Table 2. Band gap of some solids
Material	Eg (eV)
CeAl3Ni2	0
CeS	0
Ce7Rh3	0
CePt	0
Ce2Zn17	0
BaCeCuS3	1.8